Ba3Zn6(TeO6)(Si2O7)2
Bandgap: 4.4 eV

Ti0.99Cu0.01O2
Bandgap: 3.08 eV

YbFeO3
Bandgap: 2.1 eV

Y3Fe5O12
Bandgap: 2.8 eV